GeIrTi has a gap of 0 eV. It is a metal.

For copper cadmium germanium selenide, E_g = 1.2 eV.

Consider germanium disulphide (GeS₂), which has a gap of 3.4 eV.

YCr₆Ge₆ is a metal (E_g = 0 eV).

Dicobalt germanide has no gap: it is a metal.

Li₂CdGeS₄ exhibits a gap of about 3.15 eV.